Mo3P has a forbidden gap of 0 eV. It is a metal. With a forbidden gap of approximately 1.6 eV, BaGe7P12 is a semiconductor. The conduction band of RbTiPO5 lies 3.35 eV above its valence band. CdP4 has a 1.0 eV forbidden gap.